Some typical values of the band gap are 0 eV for copper disulphide (CuS2), 2.28 eV for LaS0.254Se0.746F, 0.5 eV for Pu3S4, 3.9 eV for K2ZnS2, 1.64 eV for Pb2As2S5 and 0 eV for NbPS.